Bandgap
- Cu2CdGeS2.4Se1.6: 1.75 eV
- GePdYb: 0 eV
- RuGe: 0.15 eV
- AgAlGeSe4: 2.02 eV
- Cu0.65Ga0.615Ge0.375S2: 2.36 eV
- CuGe2P3: 0.9 eV
- Pb2GeS4: 2.29 eV
- Cu2ZnGeS4 (orthorhombic): 2.1 eV
- Ca6SiGeO2: 0.84 eV
- Co2MnGe: 0 eV